Eg(MoH2Te2O8) = 3.39 eV. Ba2Mo15Se19 is a metal, with no energy gap.